Bandgap
- Xe: 9.3 eV
- CuY: 0 eV
- Y₂C: 0 eV
- YTaO₄: 5.1 eV
- Cs₂LiYBr₆: 5.7 eV
- Y₃Ni: 0 eV